LaBiFe₂O₆ is a semiconductor with a band gap of around 2.17 eV. FePS is characterized by a band gap of 0.25 eV. FeS is characterized by a band gap of around 0.1 eV. FeAsS ($E_g$ = 0.78 eV) is a semiconductor.